Measured properties

Researchers measured Er (P63/mmc, polycrystal, load 3 N) and found that its Vickers hardness is 0.81 GPa.

Researchers measured NiAs (P63/mmc, load 0.98 N) and found that its Vickers hardness is 4.1 GPa.